LaScO3 (Pnma, powder, 295 K): ScO6 bond-length distortion (mean squared relative deviation of the six Sc-O distances from their mean) of unsubstituted LaScO3 (x = 0 of La1-xYxScO3) by measurement -> value 0.099 1e-4